Sr2F2Bi0.667S2 is characterized by a forbidden gap of 1.85 eV. The forbidden gap in MgDy2S4 amounts to around 2.38 eV. The forbidden gap of LiLa3SnS7 is about 2.4 eV. $E_g$(CrAg(PS3)2) = 1.32 eV.